How wide is the band gap in Mg2Ge0.6Si0.4? It's 0.75 eV.

It takes about 1.58 eV to lift an electron across the band gap of AgInGeSe4.

LiPd2Ge has a band gap of 0 eV. It is a metal.

The conduction band of Cu1.95Zn1.00Ge0.37Si0.64Se4 lies 1.78 eV above its valence band.